NdGa₂ has a band gap of 0 eV. It is a metal.

Another example is NdCuTeO, with a band gap of 2.26 eV.

Neodymium (Nd) is a metallic conductor, and has no band gap.

The band gap of NdCuO₂ is 3.14 eV.